For ZnSnAs2, E_g = 0.7 eV.

The band gap of As is around 0.3 eV.

The band gap of NiAs is 0 eV, as it is metallic.

As0.7P0.3 (E_g = 0.28 eV) is a narrow-gap material.

Ar is an insulator. Its band gap is around 14.2 eV.

For Am, the band gap is zero.

For VNi2Al, the band gap is zero.

AlSb is known to have a band gap of approximately 1.6 eV.

PrTi2Al20 is a metallic conductor, and has no band gap.

GdAl3(BO3)4 is an insulator with a band gap of 7.08 eV.